For Ba2SnS3F2, the band gap is 3.21 eV. The accepted value for the band gap of BaZnGeSe4 is about 2.46 eV. Another example is BaHf0.365Zr0.635S3, with a band gap of around 1.89 eV. The band gap of BaPt2Sb2 is 0 eV, as it is metallic. BaPb3 is a metallic conductor, and has no band gap. BaCdGeS4 is a semiconductor whose band gap is around 2.58 eV. BaSn5 has a band gap of 0 eV. It is a metal. The band gap of BaZnSnSe4 is 1.88 eV. BaPt4Ge12 is a metal, with no band gap. The band gap of BaNi2As2 is 0 eV, as it is metallic.